Take the bandgap of RbPbCO3F to be 4.1 eV. La2PbSe4 possesses a bandgap of 1.26 eV.